Cu2ZnSn0.3Ge0.7S4 has a 1.98 eV band gap. BaCu13 is a metal (E_g = 0 eV). Cu3AsS3 is a semiconductor whose band gap is about 1.0 eV. With a band gap of 0.53 eV, copper iron disulfide is a semiconductor. Cu3TiO4 has a 2.15 eV band gap. For RbCu2VS4, the band gap is 1.45 eV. UCu5 is a metallic conductor, and has no band gap. With a band gap of 2.2 eV, Cu2ZnSn0.1Ge0.9S4 is a semiconductor. Cs5Cu3Cl6I2 is characterized by a band gap of 3.74 eV. EuCu5 has a band gap of 0 eV. It is a metal.